Bandgap
- AgCdAsS3: 2.2 eV
- Rh2S3: 0.8 eV
- ScS: 0 eV
- Cu0.68Ga0.64Ge0.35S2: 2.3 eV
- Li2EuGeS4: 2.54 eV
- KAgTeS3: 2.4 eV